Measured properties

| compound | unit cell, experimental |
|---|---|
| H7C6NO (C2/c, 293 K) | 10.02 Å³ per atom |
| Sm3TiSb5 (P63/mcm, 295 K) | a = 9.276 Å, c = 6.158 Å, 25.49 Å³ per atom |